Some typical values of the band-gap energy are 0.2 eV for Cd0.277Hg0.723Te and 2.14 eV for HgEuSnS₄.